Table 1. Gap of some solids
Material	E_g (eV)
U3Ni3Sb4	0.27
LaRu4Sb12	0
NaSbS2	1.73
PtSb2	0.1
KSb5S8	1.82
Zr5Sb3	0
PbBi0.4Sb1.6Te4	0.16
Ge38Sb8I8	1.16
Ca2Sb2O7	4.02
BaGa2Sb2	0.35